Some typical values of the band gap are 4.0 eV for sodium tantalate (NaTaO3), 3.57 eV for Na6Si3S8O, 2.2 eV for Cu3NaSn2O6, 5.06 eV for Na3C3N3O3, 3.1 eV for Cs2NaScI6 and 2.06 eV for Na8Sn2(Ge2S6)2.